| Crystal | $E_g$ (eV) |
|---|---|
| Ti0.95Zr0.05O2 | 2.81 |
| holmium orthoniobate | 4.93 |
| cadmium metasilicate (CdSiO3) | 5.1 |
| praseodymium ruthenate (Pr2Ru2O7) | 0.25 |
| scandium orthoniobate | 4.8 |
| MoH2Te2O8 | 3.39 |
| BiPO4 (P21/c) | 3.85 |
| Ti0.95Sb0.05O2 | 3.1 |
| europium(III) oxide | 4.3 |
| Zn0.95Mg0.05O | 3.26 |